Consider copper thiogallate (CuGaS2), which has a band gap of approximately 2.43 eV. Yttrium(III) sulfide is a semiconductor. Its band gap is 2.58 eV. Zirconium trisulphide has a band gap of approximately 2.1 eV. For diindium trisulfide (In2S3), the band gap is 2.0 eV. Tl4GeS4 ($E_g$ = 2.1 eV) is a semiconductor. Eu2MnGe2S6O is characterized by a band gap of about 2.34 eV. With a band gap of approximately 2.43 eV, thulium(III) sulfide is a semiconductor. The accepted value for the band gap of Cu3DyS3 is approximately 1.6 eV. Pb3.0SBr2.6I1.5 has a wider band gap (2.33 eV) than Mn0.5Cd0.5S (2.24 eV).